W5Si3
Band gap: 0 eV

Ca3WO6
Band gap: 3.6 eV

MoWS4
Band gap: 1.4 eV

RbWTaO6
Band gap: 3.8 eV

W3Re
Band gap: 0 eV

Bi2W2O9
Band gap: 3.0 eV

Li4WO5
Band gap: 4.0 eV

W5SiB2
Band gap: 0 eV

NaBiMoWO8
Band gap: 3.24 eV

CsTi0.5W1.5O6
Band gap: 3.5 eV